ScV0.1P0.9O4 is known to have a band gap of 4.24 eV. For Ba₂ScTaO₆, the band gap is around 4.66 eV. For ScNbO₄, $E_g$ = 4.8 eV. Cs₂NaScI₆ has a 3.1 eV band gap. ScP is a semiconductor whose band gap is approximately 1.1 eV. ScAu is a metallic conductor, and has no band gap.